For PbTa2V2O11, E_g = 2.24 eV. Tl2Mn2O7 has a 1.6 eV band gap. What is the band gap of Tm2O3? It is 5.4 eV. Ca12Al14O33 has a wider band gap (7.0 eV) than HgO (2.2 eV). For CdFe2O4, E_g = 2.3 eV.